## ZrSiO4 (I41/amd): Ti-O bond length around dilute Ti replacing Si on the tetrahedral site of zircon, in crystals grown at 1.0 GPa and 1400 C (the length itself, not a change)
Measured results
value: 1.788 A

## ScF3 (Pm-3m, powder): Approximate position of a new pair-distribution peak that grows as Zr replaces 10-50% of Sc (with interstitial F), assigned to metal-metal pairs across a shared polyhedral edge; shorter than the 4.0 A corner-sharing Sc-Sc distance of undoped ScF3
Measured results
value: 3.6 A

## LaGaO3 (Pnma, film): Out-of-plane pseudocubic lattice constant (uncertainty 0.04 A) of a LaGaO3 film under biaxial tensile strain, with its in-plane lattice constant matched to that of SrTiO3(001) (about +0.5%, positive being tensile)
Measured results
value: 3.86 A

## SbO2 (C2/c, powder, 296 K): Lattice constant c of beta-Sb2O4 (C2/c) under 9.2 GPa of quasi-hydrostatic (not uniaxial) compression, down from 5.4014 A at zero pressure
Measured results
value: 5.2449 A

## La2O3 (Ia-3, powder): Lattice constant a of La2O3 in the cubic C-type phase (Ia-3, 16 formula units per cell), the unchanged structure for comparison with the hexagonal A-type phase
Measured results
value: 11.4 A

## Bi2Pt (Pa-3, powder, 293 K): Lattice constant c (layer stacking axis) of the trigonal P31m polymorph of PtBi2, as against a = 6.702 A for the cubic Pa-3 form
Measured results
value: 6.1619 A

## LaCrO3 (Pnma, powder): Longer of the two Cr-(O,N) bond lengths to the equatorial (8-fold) anion site in LaCrO2.72N0.28 at room temperature, averaged over the O and N that share the site at random
Measured results
value: 1.981 A

## NiO (Fm-3m, film, 60 nm): Out-of-plane lattice constant c of a (001) NiO film held in biaxial tension at in-plane a = 4.200 A (about +0.53% in-plane strain, positive is tensile); c is contracted from 4.178 A in the unstrained bulk reference
Measured results
value: 4.163 A